SrNb2O6 ($E_g$ = 4.18 eV) is a wide-gap material. Nb2O5 is characterized by a bandgap of around 3.4 eV.